The bandgap is 0.5 eV for B6Si, 0 eV for PrNi2B2C, 0 eV for CeCrB4 and 0 eV for ruthenium diboride.